MgV2O4 (Fd-3m) was studied experimentally, and its unit cell equals a = 8.394 Å, 10.56 Å³ per atom.

AgBiI4 (Fd-3m) was studied experimentally, and its unit cell equals a = 12.208 Å.

AgSO3F (P21/m, 100 K) was studied experimentally, and its unit cell equals a = 5.413 Å, b = 8.174 Å, c = 7.544 Å.

As measured, EuSe (Fm-3m) is found to have a unit cell of a = 6.191 Å, 29.66 Å³ per atom.